Measured properties

C38H22 (P21/c, 173 K) | experimental | unit cell a = 11.79 Å, b = 5.96 Å, c = 18.33 Å
NaCuO2 (C2/m) | experimental | unit cell 11.4 Å³ per atom
Sr2Fe2O5 (Pbcm, 100 K) | experimental | unit cell a = 5.52 Å
HfNi2 (Fd-3m) | experimental | unit cell a = 6.91 Å, 13.7 Å³ per atom
YbCo2 (Fd-3m) | experimental | unit cell a = 7.12 Å, 15.0 Å³ per atom
LaCo4P9Ge3 (Im-3, filled skutterudite, 300 K) | experimental | unit cell a = 7.93 Å
Ca3Fe2Si3O12 (Ia-3d, 293 K) | experimental | unit cell a = 12.06 Å, 11.0 Å³ per atom
Na5Eu(WO4)4 (I41/a, powder, 300 K) | experimental | unit cell a = 11.51 Å, c = 11.41 Å
YbHI (P4/nmm, powder) | experimental | unit cell a = 4.02 Å
LiPt (P-6m2) | experimental | unit cell a = 2.73 Å, c = 4.23 Å, 13.6 Å³ per atom
K2Cu3O(SO4)3 (C2/c, powder, monoclinic, 300 K) | experimental | unit cell a = 19.08 Å, b = 9.53 Å, c = 14.2 Å
K2ScSi2O6F (P42/mnm, 293 K) | experimental | unit cell a = 8.99 Å, c = 8.27 Å, 13.9 Å³ per atom